Table 6. Energy gap of some solids
Material	Eg (eV)
YPd3	0
LaY	0
Y2O2S	4.7
YPtSb	0.16
Y2Fe14B	0
Y2C3	0